| Crystal | $E_g$ (eV) |
|---|---|
| U2PtC2 | 0 |
| UPdIn | 0 |
| Cs2UCl6 | 3.17 |
| USi3 | 0 |
| U3Au3Sn4 | 0 |
| U3Si2 | 0 |